Some typical values of the band gap are 3.5 eV for Nd₂Sn₂O₇, 1.35 eV for HoMnO₃, 4.08 eV for SnI₂(O₃F)₂ and 5.3 eV for Gd₂O₃.